Experimental results

composition, source, value [nm]
"Mn3Sn (P63/mmc, film): Approximate magnetically inactive thickness: the part of a Mn3Sn layer that adds nothing to its weak spontaneous magnetisation, from a 10-100 nm thickness series. The films lie between Ta and MgO and are (1-100) oriented or polycrystalline, not (0001)", experimental, 7
"CaGa4O7 (C2/c, powder): Peak wavelength of the blue sub-gap photoluminescence of the CaGa4O7 host at room temperature under 254 nm excitation. The authors attribute it mainly to oxygen-vacancy levels near mid-gap, on the basis of their calculations. The vacancy site is not identified, and Ga vacancies, interstitials and trace Cu may also contribute", experimental, 474
NaF (Fm-3m): Long-wavelength onset of the one-photon absorption that Ag+ impurity ions (4d10 to 4d9 5s transitions) add inside the band gap of NaF; the absorption runs from this wavelength to below 180 nm, experimental, 238
"LiNbO3 (R3c): Wavelength at the maximum of the sub-gap absorption band of Cu2+ in LiNbO3, assigned to the d-d transition 2Eg to 2T2g within the ion, with up to about 3.5e19 Cu2+ per cm3; an optical transition, not the band gap", experimental, 1000
"TiPd (Pm-3m, polycrystal, 823 K): Lattice constant b (the short axis) of the orthorhombic B19 (Pmma) martensite of TiPd at 823 K, just below its reverse transformation to the CsCl-type phase; this axis comes from the cube edge, which shrinks (cubic a = 0.318 nm at 873 K)", experimental, 0.285
"BaTiO3 (R3m, 74 K): Centre wavelength of the broad sub-gap band that excites the near-infrared Cr3+ luminescence in dilutely Cr-doped BaTiO3 (Cr on the Ti site), at 74 K (rhombohedral phase); a dopant band, not the host's band edge", experimental, 630
LiTaO3 (R3c): Wavelength of the broad in-gap absorption band attributed to electron transfer from the Fe2+ dopant to Ta5+ in near-stoichiometric LiTaO3 doped with Fe (Fe/Ta 120 to 650 ppm by weight) and co-doped with 0.7 to 0.9 mol% Mg, experimental, 425
"NaF (Fm-3m, 82 K): Peak wavelength of the ultraviolet absorption band inside the gap of mercury-doped NaF assigned to isolated monovalent Hg+ ions, with liquid-nitrogen cooling", experimental, 220
ZnO (P63mc): Peak wavelength of the broad sub-gap optical absorption band assigned to neutral oxygen vacancies, experimental, 409
"VPt (Pmma): Lattice constant c of VPt after the change from orthorhombic Pmma (B19) to the metastable tetragonal form (CuAu type, P4/mmm), whose face-centred cell has a = 0.381 nm; the stable Pmma form has a = 0.442, b = 0.269, c = 0.476 nm", experimental, 0.388
"ZnSe (F-43m, film): Wavelength of the sub-gap infrared absorption peak (approximate) assigned to V2+ ions on Zn sites in V-doped ZnSe; an impurity absorption, not the host's band gap", experimental, 2200
"MoSe2 (R3m, 3-layer polytype, film): Repeat period along c (one MoSe2 layer plus one NbSe2 layer) of a (MoSe2)1/(NbSe2)1 superlattice, n = 1, with non-epitaxial layers and an estimated 10-20% Mo/Nb intermixing", experimental, 1.311
"Y3Al5O12 (Ia-3d): Peak wavelength of the lowest in energy of three visible d-d absorption bands of Zr3+ on the dodecahedral Y site of YAG (dilute Zr, under 1% of Y)", experimental, 643
LiNbO3 (R3c): Wavelength of the UV absorption edge (where absorption reaches 20 cm-1) of as-grown LiNb0.55Ta0.45O3 (45% of Nb replaced by Ta), experimental, 313.5
"GaN (P63mc, 4 K): Near-band-edge photoluminescence peak wavelength of GaN with 6.3e20 cm-3 oxygen (about 1.4% of N sites). It is blue-shifted from 357.3 nm in a region of the same crystal with 7.5e19 cm-3 oxygen, which is attributed to Burstein-Moss filling of the conduction band", experimental, 352
TiAl (P4/mmm): Basal edge a of the four-atom face-centred L1_0 cell (sqrt(2) times the primitive a) of TiAl with 13.2 at.% Zr and 45.1 at.% Al; Zr-free TiAl has 0.4000 nm, experimental, 0.40942
W2C (P-31m): Measured lattice constant b of the orthorhombic Pbcn (zeta-Fe2N type) form of W2C; b is about twice a of the hexagonal tungsten sublattice, experimental, 0.6009
"CaF2 (Fm-3m): Wavelength of the shorter-wavelength (higher-energy) of the two main absorption bands that lead doping adds inside the band gap of CaF2; the authors attribute it, with a 'presumably', to lead centres (Pb amount not stated in the abstract)", experimental, 155
"Y2SiO5 (C2/c, film): Wavelength of the ultraviolet emission band of Pb2+ in Y2SiO5, assigned to the ion's own 3P1,0 to 1S0 transition (an emission band, not an absorption edge); Pb is an unintentional impurity from the growth flux, amount not stated", experimental, 365
"BaTiO3 (R3m, 74 K): Wavelength of the R1 zero-phonon emission line (2E to 4A2, a transition within the d shell, not a band edge) assigned to single Cr3+ ions replacing Ti4+ in dilutely Cr-doped BaTiO3, at 74 K (rhombohedral phase)", experimental, 768.8
"PbS (Fm-3m, film): Critical layer thickness in (001) PbSe/PbS superlattices: thinner layers are coherently strained to one shared in-plane lattice constant, while thicker layers relax by forming misfit dislocations (lattice misfit 3.1%)", experimental, 8
"BaF2 (Fm-3m): Wavelength of the maximum of the optical absorption band that the F centre (fluorine vacancy holding one electron) adds inside the band gap of BaF2, at 77 K or below", experimental, 611
"KI (Fm-3m, 80 K): Peak wavelength of the D absorption band (attributed to electron transfer from I- to Pb2+) in Pb2+-doped KI single crystals at 80 K", experimental, 225